Table 4. Band gap of some solids
Material	$E_g$ (eV)
TmMo₆S₈	0
TmNiSb	0.26
TmTe	0.3
SrTmCuS₃	2.57